Going from SrGa2Te4 to Ba2TeO, the band gap rises from 0.93 eV to 2.93 eV.

MnZnTe2 possesses a band gap of 2.0 eV.

KMnCuTe2's band gap is 0.95 eV.

Sc6OsTe2 has no band gap: it is a metal.

It takes about 2.06 eV to lift an electron across the band gap of Tl2TeBr6.

The conduction band of Ba2YInTe5 lies approximately 1.36 eV above its valence band.

CuTeI and CdTe have band gaps of 1.4 and 1.48 eV, respectively.

In4Te3 is characterized by a band gap of 0.48 eV.